Bismuth silicon oxide is characterized by a band gap of 3.25 eV.

It takes 3.47 eV to lift an electron across the band gap of Cu₆Ge₆O₁₈.